In0.53Ga0.47As (F-43m, zinc blende alloy, 5 K) | measured | highest zone-centre phonon 252.5 cm⁻¹
CrGeTe3 (R-3, rhombohedral van der Waals layered, 12 K) | measured | highest zone-centre phonon 297.6 cm⁻¹
SmNbO4 (C2/c, polycrystal) | measured | highest zone-centre phonon 808.7 cm⁻¹
Eu2Ir2O7 (Fd-3m, ceramic, pyrochlore) | measured | highest zone-centre phonon 678.4 cm⁻¹
Sr(NH2)2 (I41/amd) | measured | highest zone-centre phonon 3269 cm⁻¹
ZnSe0.68S0.32 (F-43m, zincblende) | measured | highest zone-centre phonon 303 cm⁻¹
Na5Ho(WO4)4 (I41/a, powder) | measured | highest zone-centre phonon 935 cm⁻¹
Cs2AgSbCl6 (Fm-3m, powder) | measured | highest zone-centre phonon 288 cm⁻¹
CaF2 (Fm-3m, fluorite) | measured | highest zone-centre phonon 320 cm⁻¹
CuReO4 (I41cd, 295 K) | measured | highest zone-centre phonon 955 cm⁻¹
FeOOH (Pnma, powder, goethite (alpha)) | measured | highest zone-centre phonon 3134 cm⁻¹
Ca0.94Mn0.06WO4 (I41/a, nanostructure) | measured | highest zone-centre phonon 902.3 cm⁻¹
LiAuC2 (P-6m2) | measured | highest zone-centre phonon 1998 cm⁻¹
TaS2 (P63/mmc, 2H, 300 K) | measured | highest zone-centre phonon 404 cm⁻¹
Zn2TiO4 (Fd-3m, 295 K) | measured | highest zone-centre phonon 721 cm⁻¹
LaMnO3 (Pnma, Jahn-Teller distorted perovskite, 10 K) | measured | highest zone-centre phonon 645 cm⁻¹